The accepted value for the band gap of La₂NiO₄ is around 4.0 eV. The valence and conduction bands of Sr₂NiWO₆ are separated by approximately 3.17 eV. NiPS₃ exhibits a band gap of around 1.6 eV. ZrNi₂Sn has a band gap of 0 eV. It is a metal. U₃Ni₃Sb₄ is a narrow-gap material. Its band gap is about 0.27 eV. Another example is NiGa₂S₄, with a band gap of about 1.5 eV. CeNi is a metal ($E_g$ = 0 eV). NiPtSi is a metal ($E_g$ = 0 eV). Ni₃ZnN has no band gap: it is a metal. The band gap of NiZr is 0 eV, as it is metallic.